Zn0.33Cd0.67Se is a semiconductor. Its bandgap is around 1.99 eV. The accepted value for the bandgap of trizinc diphosphide (Zn3P2) is 1.5 eV.